CdSnO₃ has a wider band gap (3.0 eV) than Ba₃In₂O₆ (2.8 eV). E_g(Ga₂O₃ (β)) = 4.85 eV. For ZrTiO₄, the band gap is approximately 3.65 eV. In₂Ge₂O₇ has a 4.43 eV band gap. What is the band gap of Li₂WO₄? It is approximately 4.1 eV.